Some typical values of the gap are 2.34 eV for KYbSiS4, 0.3 eV for YbB6, 0 eV for YbNiSn, 0 eV for Yb2Ni12P7, 1.35 eV for YbMnO3, 2.5 eV for CdYb2S4, 4.9 eV for YbNbO4, 2.61 eV for CsYbZnS3, 4.0 eV for Zn3WN4 and 2.63 eV for CsZnErSe3.